The valence and conduction bands of Tl4SnSe4 are separated by about 1.5 eV. Cu2.10Zn1.02Ge0.77Si0.20Se4 ($E_g$ = 1.41 eV) is a semiconductor. Mg(ScSe2)2 is a semiconductor whose band gap is 2.3 eV. Another example is Ag8SnSe6, with a band gap of approximately 0.82 eV.